Table 1. Band gap of some solids
Material	Eg (eV)
TaON (P21/c)	2.4
TaO2F	4.1
Ta3Ir	0
Ba5Ta4O15	3.9
SmTaO4	3.68
TaGe2	0
TaFe2	0
K2SrTa2O7	3.8
TaIrSn	2.4
TaAl3	0